How wide is the bandgap in LiInO2? It's 4.0 eV.

The bandgap in Zn2Mo3O8 amounts to around 1.9 eV.

The bandgap in ZrO2 amounts to approximately 5.8 eV.

Sr2WO5 is characterized by a bandgap of approximately 4.0 eV.

Consider LiTa3(Bi2O7)2, which has a bandgap of about 3.5 eV.

Sm4Se3O4 is a semiconductor with a bandgap of approximately 1.9 eV.